| Compound | Band gap (eV) |
|---|---|
| CsPbBr2Cl | 2.57 |
| PbSeO4 | 4.3 |
| PbMo6Se8 | 0 |
| Sr2PbO4 | 1.75 |
| Pb0.8Sn0.2Te | 0.2 |
| PbSe | 0.27 |